Experimental results

When Zr2Co0.889Ni0.111 (I4/mcm, in the basal plane, 303 to 573 K) is measured, the linear thermal expansion coefficient is 20.2 10⁻⁶/K.

When MgTiO3 (R-3, powder, in the basal plane, 298 to 473 K) is measured, the linear thermal expansion coefficient is 7.9 10⁻⁶/K.

Researchers measured MgWO4 (P2/c, powder, along b, 303 to 873 K) and found that its linear thermal expansion coefficient is 8.26 10⁻⁶/K.

Researchers measured EuVO4 (I41/amd, powder, in the basal plane, 303 to 1173 K) and found that its linear thermal expansion coefficient is 4.15 10⁻⁶/K.

Researchers measured TiO2 (I41/amd, powder, along c, 298.15 K) and found that its linear thermal expansion coefficient is 8.428 10⁻⁶/K.

Researchers measured GaAs (F-43m, 295 K) and found that its linear thermal expansion coefficient is 5.73 10⁻⁶/K.

Researchers measured Al1.044Ni0.904Pt0.048 (Pm-3m, 293 to 473 K) and found that its linear thermal expansion coefficient is 13.4 10⁻⁶/K.

Researchers measured Ga2O3 (C2/m, along b, 300 to 700 K) and found that its linear thermal expansion coefficient is 3.37 10⁻⁶/K.

Researchers measured CaMg(SiO3)2 (C2/c, along c, 297 to 1273 K) and found that its linear thermal expansion coefficient is 6.46 10⁻⁶/K.

Researchers measured SiO2 (P3121, along c, 293 K) and found that its linear thermal expansion coefficient is 7.43 10⁻⁶/K.

When Ge(Bi3O5)4 (I23, 295 K) is measured, the linear thermal expansion coefficient is 16.8 10⁻⁶/K.

When TiFe2O5 (Cmcm, along c, 293 to 1293 K) is measured, the linear thermal expansion coefficient is 16.3 10⁻⁶/K.

When NaCoO2 (R-3m, powder, O3-type layered, in the basal plane, 300 K) is measured, the linear thermal expansion coefficient is 9.8 10⁻⁶/K.

Researchers measured TiB2 (P6/mmm, powder, along c, 300 K) and found that its linear thermal expansion coefficient is 8.5 10⁻⁶/K.

When KGd(WO4)2 (C2/c, powder, along b, 298 to 773 K) is measured, the linear thermal expansion coefficient is 2.8 10⁻⁶/K.

Researchers measured Al2SiO5 (Pnnm, powder, along b, 273 K) and found that its linear thermal expansion coefficient is 8.6 10⁻⁶/K.

Researchers measured RbTiOPO4 (Pna21, along b, 305 K) and found that its linear thermal expansion coefficient is 12.49 10⁻⁶/K.

Researchers measured Cu2Cl2O (Fddd, powder, along b, 295 K) and found that its linear thermal expansion coefficient is -26.7 10⁻⁶/K.

When Ca0.001Pb0.999CO3 (Pnma, 300 to 489 K) is measured, the linear thermal expansion coefficient is 31 10⁻⁶/K.

When Zr2Co0.176Ni0.824 (I4/mcm, 303 to 573 K) is measured, the linear thermal expansion coefficient is 8.33 10⁻⁶/K.

Researchers measured BeAl2O4 (Pnma, along b, 298 to 963 K) and found that its linear thermal expansion coefficient is 8.3 10⁻⁶/K.

Researchers measured CdCr2O4 (Fd-3m, 295 K) and found that its linear thermal expansion coefficient is 5 10⁻⁶/K.

Researchers measured Ca5P3O12.89H0.89F0.09Cl0.04 (P63/m, 295 to 1173 K) and found that its linear thermal expansion coefficient is 14.4 10⁻⁶/K.

Researchers measured HfB2 (P6/mmm, powder, along c, 300 K) and found that its linear thermal expansion coefficient is 6 10⁻⁶/K.

Researchers measured CuBr (F-43m, 300 K) and found that its linear thermal expansion coefficient is 15.4 10⁻⁶/K.

When Bi (R-3m, along c, 295 K) is measured, the linear thermal expansion coefficient is 16.85 10⁻⁶/K.

Researchers measured ZrC0.96 (Fm-3m, 300 to 1200 K) and found that its linear thermal expansion coefficient is 7 10⁻⁶/K.

Researchers measured Mg2SiO4 (Fd-3m, 295 K) and found that its linear thermal expansion coefficient is 6.2 10⁻⁶/K.

Researchers measured Y0.778Lu0.219Yb0.003VO4 (I41/amd, along c, 300 to 777 K) and found that its linear thermal expansion coefficient is 9.43 10⁻⁶/K.

Researchers measured RbF (Fm-3m, 295 K) and found that its linear thermal expansion coefficient is 27.5 10⁻⁶/K.

Researchers measured U3Si2 (P4/mbm, powder, 300 to 1073 K) and found that its linear thermal expansion coefficient is 15.8 10⁻⁶/K.

When Fe2SiO4 (Pnma, 298 K) is measured, the linear thermal expansion coefficient is 8.7 10⁻⁶/K.